Experimental results

| compound | value [degC], experimental |
|---|---|
| LiTaO3 (R3c, polycrystal): Ferroelectric Curie temperature of Li(1-3x)Mg(4x)Ta(1-x)O3 at x = 0.078 (0.31 Mg per formula, four Mg replacing three Li and one Ta); it rises with Mg from the roughly 660 °C quoted for undoped stoichiometric LiTaO3 | 733 |
| MnAlCu2 (Fm-3m, polycrystal): Chemical order-disorder temperature between the L21 (Heusler) and B2 orders in stoichiometric Cu2MnAl, the reference for alloys in which Cu replaces Mn | 644 |